BiCuOS0.5Se0.5
Bandgap: 0.89 eV

SbNbO4
Bandgap: 3.1 eV

Gd4O4Se3
Bandgap: 1.46 eV

NiAg2O2
Bandgap: 0 eV

SrCuO2
Bandgap: 1.42 eV

PrScO3
Bandgap: 4.74 eV

Sr2CaTeO6
Bandgap: 3.75 eV

Ca3Cu2O4Cl2
Bandgap: 1.4 eV

Li2TiTeO6
Bandgap: 3.67 eV

Nb8Cu2O21
Bandgap: 1.65 eV